For Pb2Ru2O6.5, the bandgap is zero. PbTe0.55Se0.35S0.1 is a narrow-gap material. Its bandgap is about 0.32 eV. What is the bandgap of PbTe0.45Se0.35S0.2? It is approximately 0.34 eV. Pb5S2I6 possesses a bandgap of 1.8 eV.